composition, source, value [K]
"LiFeO2 (I41/amd): Néel temperature of cation-ordered tetragonal γ-LiFeO2, below which it is a collinear antiferromagnet with moments along [001], strong antiferromagnetic coupling between Fe ions within each (001) plane and only weak coupling between the planes", experimental, 315
"Lu2V2O7 (Fd-3m): Curie-Weiss temperature of the V4+ spins, fitted over 150-300 K; positive means that the dominant exchange favours parallel (ferromagnetic) spins", experimental, 88.6